The valence and conduction bands of HoCrO₃ are separated by 3.29 eV. How wide is the band gap in Cu₃HoS₃? It's around 1.65 eV. The valence and conduction bands of HoFeO₃ are separated by around 2.07 eV. Another example is HgCr₂S₄, with a band gap of 1.4 eV.